What is the band gap of vanadium monoboride? It has none, as it is a metal.

What is the band gap of Mn2Au? It has none, as it is a metal.

$E_g$(AuTeI) = 0.9 eV.

What is the band gap of Cs2Au2Br6? It is about 1.6 eV.

What is the band gap of CeAuSb2? It has none, as it is a metal.

Cu3Au has no band gap: it is a metal.